Take the bandgap of LaNb3O9 to be approximately 3.22 eV.

With a bandgap of 2.9 eV, Zn2In2O5 is a semiconductor.

Neodymium monoxide is a metal, with no bandgap.

Tetrapotassium hexaniobate possesses a bandgap of 3.3 eV.

C24H26N2O2S2 ($E_g$ = 2.74 eV) is a semiconductor.

The valence and conduction bands of Nd2SO2 are separated by approximately 4.28 eV.